Table 4. Bandgap of some solids
Material	Eg (eV)
Mg2YVO6	2.9
CeMg2Cu9	0